Table 1. Band gap of some solids
Material	$E_g$ (eV)
Hg3AsSe4I	2.13
CsSnIBr2	1.65
Bi4Cl3IO4	2.24
BiSeI	1.32